Another example is Sr2GaNbO6, with a band gap of 3.8 eV. What is the band gap of UPd2Ga? It has none, as it is a metal. Cu0.735Ga0.71Ge0.285S2 is characterized by a band gap of 2.11 eV. For GaP0.8As0.2, the band gap is about 2.2 eV.